compound, source, unit cell
"NaNO3 (R-3c, 293 K)", measured, "a = 5.07 Å, c = 16.82 Å, 12.48 Å³ per atom"